| Crystal | $E_g$ (eV) |
|---|---|
| Ba3Si6O12N2 | 5.25 |
| Ba2ThS6 | 2.46 |
| BaCrO4 | 2.63 |
| BaZr0.92Fe0.08O3 | 3.2 |
| Ba2MnO2Ag1.86Se2 | 1.18 |
| Au5Ba | 0 |
| BaCu2S2 | 2.3 |
| BaFe2Al9 | 0 |
| Ba2DySbO6 | 4.52 |
| BaPb0.75Bi0.25O3 | 0 |